Reported measurements

formula	Knoop hardness (measured) [GPa]
NaNO3 (R-3c, load 1.96 N)	0.188
La3Ga5SiO14 (P321, (01-10) face, load 0.49 N)	6.67
InAs (F-43m)	3.8
GaAs (F-43m)	7.5
InP (F-43m)	4.51
SiO2 (C2/c, polycrystal, load 4.9 N)	9.6
GaAs (F-43m)	7.35
Li2Si2O5 (Ccc2, polycrystal)	7.2